CuGa0.3Al0.7O2 and lead bismuth niobate have band gaps of 2.1 and 2.88 eV, respectively. Calcium pyroantimonate (Ca2Sb2O7) is a wide-gap material with a band gap of about 4.02 eV. For diboron trioxide (B2O3), Eg = 9.0 eV. The band gap of LaMg0.6667Ta0.3333O3 (4.6 eV) is narrower than that of sodium manganese(II) phosphate (5.18 eV). For Bi2BrIO2, the band gap is 1.86 eV. The accepted value for the band gap of manganese monoxide (MnO) is 3.6 eV. The band gap in lead(II) chromate amounts to about 2.3 eV. For ZnFe4CoO8, the band gap is 1.31 eV.